Bandgap
- AlSnBO4: 3.73 eV
- yttria (Y2O3): 5.6 eV
- Ca6SiGeO2: 0.84 eV
- Y2Mo4O15: 3.5 eV
- samarium orthoferrite (SmFeO3): 2.06 eV
- K2Ce(PO4)2: 2.46 eV
- SrGeOSe2: 3.16 eV
- Sb5O7I: 3.3 eV
- LaOMnAs: 1.07 eV
- La3NbO7: 3.9 eV